| Material | Eg (eV) |
|---|---|
| PrMnO3 | 1.0 |
| Ba3Sc2Cu2S2O5 | 3.27 |
| Ba1.25Sr0.75ZnWO6 | 3.34 |
| TiO2 (rutile) | 3.0 |